Bandgap
- Pb3Nb2O8: 2.72 eV
- TaPbS2: 0 eV